Q: What unit cell has been measured for SnSb2Te4 (R-3m)?
A: a = 4.298 Å, c = 41.57 Å.

Q: What unit cell has been measured for Rb2TiGe3O9 (P-3c1)?
A: a = 12.195 Å, c = 10.148 Å, 14.52 Å³ per atom.

Task: give the experimental result for Rh3W (P63/mmc).
Answer: unit cell a = 5.453 Å, c = 4.35 Å, 14.00 Å³ per atom

Q: What unit cell has been measured for Cu1.93Zn0.98Si1.03Se4 (Pc, 295 K)?
A: b = 6.73 Å.

Q: What unit cell has been measured for Zn0.955Co0.045O (P63mc, 295 K)?
A: a = 3.251 Å, c = 5.207 Å.

Task: give the experimental result for BaGdFe2O5 (Pmma).
Answer: unit cell a = 8.076 Å, b = 3.86 Å, c = 7.565 Å, 13.10 Å³ per atom

Q: What unit cell has been measured for TlAgTeO3 (Iba2)?
A: b = 14.708 Å.

Task: give the experimental result for C5H3NO2 (C2/c, 293 K).
Answer: unit cell 10.68 Å³ per atom

Q: What unit cell has been measured for HoMnO3 (P63cm, powder, hexagonal, 298 K)?
A: a = 6.135 Å, c = 11.418 Å.

Q: What unit cell has been measured for Na3PSe4 (I-43m, powder)?
A: a = 7.309 Å.

Q: What unit cell has been measured for Ti0.9875Cr0.0125O2 (P42/mnm)?
A: c = 2.952 Å.

Q: What unit cell has been measured for BaMnGaF7 (C2/c)?
A: b = 5.308 Å.

Q: What unit cell has been measured for Rb2BaPt2C8N8 (P4/mmm, 298 K)?
A: a = 7.787 Å, c = 6.971 Å, 20.13 Å³ per atom.

Q: What unit cell has been measured for NaGa4 (I4/mmm)?
A: a = 4.23 Å, c = 11.272 Å, 20.17 Å³ per atom.

Task: give the experimental result for ZrC (Fm-3m).
Answer: unit cell a = 4.76 Å, 13.48 Å³ per atom

Task: give the experimental result for K2B4H4O9 (Pbcn, 296 K).
Answer: unit cell a = 10.205 Å, b = 6.629 Å, c = 12.045 Å, 10.72 Å³ per atom